With a band gap of approximately 1.6 eV, Cs2Au2Br6 is a semiconductor.

Cesium bromide (CsBr) has a 7.3 eV band gap.

Another example is H4Pb3C4Br4O4, with a band gap of around 3.71 eV.

With a band gap of about 7.4 eV, potassium bromide (KBr) is an insulator.

CsHgBr3 has a wider band gap (3.0 eV) than potassium hexabromotellurate (K2TeBr6) (2.17 eV).